Some typical values of the band gap are 1.8 eV for K7NbAs4, 3.3 eV for K4Nb6O17, 8.5 eV for KCl and 6.0 eV for KClO4.